Band gap
- lithium metaniobate: 4.0 eV
- FeAgO2: 1.82 eV
- CsOs2O6: 0 eV
- Cu3NaSn2O6: 2.2 eV
- Cd12Ge17B8O58: 4.27 eV
- Eu2ZnGe2S6O: 2.35 eV
- potassium tetratitanate (K2Ti4O9): 3.54 eV
- PrO2: 2.0 eV
- praseodymium ruthenate: 0.25 eV
- ScV0.1P0.9O4: 4.24 eV